| Material | E_g (eV) |
|---|---|
| As₃Pd₅ | 0 |
| PuPd₃ | 0 |